What is the band gap of SrRuO3? It has none, as it is a metal. Li2RuO3 ($E_g$ = 0.11 eV) is a narrow-gap material.